## SrSO4 (Pnma, 100 K)
Measured results
elastic constant C66: 26 GPa

## BN (P63/mmc, hexagonal layered)
Measured results
elastic constant C66: 321 GPa

## CsP(HO2)2 (P21/m)
Measured results
elastic constant C66: 9.17 GPa

## ZnWO4 (P2/c)
Measured results
elastic constant C66: 24.93 GPa

## LiYF4 (I41/a)
Measured results
elastic constant C66: 17.7 GPa

## TiO2 (P42/mnm, 300 K)
Measured results
elastic constant C66: 190.2 GPa

## Ca2MgSi2O7 (P-421m, 295 K)
Measured results
elastic constant C66: 54 GPa

## GeO2 (P42/mnm)
Measured results
elastic constant C66: 258.4 GPa

## NdGaO3 (Pnma, 77 K)
Measured results
elastic constant C66: 122.2 GPa

## SrMoO4 (I41/a)
Measured results
elastic constant C66: 42 GPa

## MoPbO4 (I41/a)
Measured results
elastic constant C66: 35.4 GPa

## SiO2 (P3121, alpha-quartz (trigonal, point group 32), 303.15 K)
Measured results
elastic constant C66: 39.95 GPa

## GaN0.99O0.01 (P63mc, doped, wurtzite, 293 K)
Measured results
elastic constant C66: 112.6 GPa

## URu2Si2 (I4/mmm, 20 K)
Measured results
elastic constant C66: 140.6 GPa

## LiNbO3 (R3c, on a single crystal)
Measured results
elastic constant C66: 72.1 GPa

## GaPO4 (P3121)
Measured results
elastic constant C66: 22.5 GPa